CaAu₅ is metallic, so its bandgap is 0 eV. Ca₅Al₂Sb₆ and Ca₂CdAs₂ have bandgaps of 0.5 and 1.0 eV, respectively. The bandgap of CaBi₂ is 0 eV, as it is metallic.